{"formula": "Nd2NaOsO6 (P21/c, powder, monoclinic double perovskite, P21/n setting, 4 K)", "source": "measured", "unit cell": "a = 5.513 Å, b = 5.893 Å, c = 7.924 Å"}
{"formula": "LiSCN (Pnma)", "source": "measured", "unit cell": "c = 5.299 Å"}
{"formula": "ZnH4C4(NCl)2 (Cmmm, 295 K)", "source": "measured", "unit cell": "a = 7.127 Å, b = 12.057 Å, c = 3.564 Å"}
{"formula": "H5C3N2 (P21/c, 150 K)", "source": "measured", "unit cell": "7.84 Å³ per atom"}
{"formula": "Na2Fe2S2O (I4/mmm, powder)", "source": "measured", "unit cell": "a = 4.032 Å, c = 14.077 Å"}
{"formula": "LaNi2P2 (I4/mmm)", "source": "measured", "unit cell": "a = 4.007 Å, c = 9.632 Å, 15.47 Å³ per atom"}
{"formula": "Ge0.952Sn0.048 (Fd-3m)", "source": "measured", "unit cell": "a = 5.7 Å"}
{"formula": "CrF2 (P21/c)", "source": "measured", "unit cell": "12.96 Å³ per atom"}
{"formula": "UTeO5 (Pca21)", "source": "measured", "unit cell": "a = 10.161 Å, b = 5.363 Å, c = 7.862 Å, 15.30 Å³ per atom"}
{"formula": "RbAlF4 (I-4c2)", "source": "measured", "unit cell": "a = 11.666 Å, c = 12.551 Å, 14.23 Å³ per atom"}
{"formula": "V2.7Co0.3Si (Pm-3n, A15 cubic, 300 K)", "source": "measured", "unit cell": "a = 4.706 Å"}
{"formula": "NdCoAsO (P4/nmm)", "source": "measured", "unit cell": "a = 3.982 Å, c = 8.317 Å"}
{"formula": "Mn2CoGa (F-43m)", "source": "measured", "unit cell": "a = 5.865 Å"}
{"formula": "Fe2TiS4 (C2/m)", "source": "measured", "unit cell": "c = 5.969 Å"}
{"formula": "Ba2ZnReO6 (Fm-3m, powder, 300 K)", "source": "measured", "unit cell": "a = 8.106 Å"}
{"formula": "KMnF4 (P21/c, powder, 19.1 K)", "source": "measured", "unit cell": "c = 7.683 Å"}